For zirconium monoarsenide (ZrAs), the forbidden gap is zero. Zr2Fe has a forbidden gap of 0 eV. It is a metal. The accepted value for the forbidden gap of BaHf0.54Zr0.46S3 is 1.94 eV. Ag2ZrF2(SeO3)2 is a wide-gap material with a forbidden gap of approximately 3.12 eV. Sb2Zr3 has a forbidden gap of 0 eV. It is a metal. Li0.02Mg0.99Zr0.99N2 is a semiconductor whose forbidden gap is 2.0 eV. BaHf0.176Zr0.824S3 has a forbidden gap of approximately 1.88 eV. Ge2Zr is metallic, so its forbidden gap is 0 eV. How wide is the forbidden gap in BaHf0.64Zr0.36S3? It's 1.96 eV. Zr75Rh25 is a metal, with no forbidden gap.